PdRhO₂ has a band gap of 0 eV. It is a metal.

LuPd₃ has no band gap: it is a metal.

For ScPdGe, the band gap is zero.

LaPdBi is characterized by a band gap of approximately 0.05 eV.

La₃Pd₄Ge₄ has no band gap: it is a metal.

Palladium monoantimonide (PdSb) has a band gap of 0 eV. It is a metal.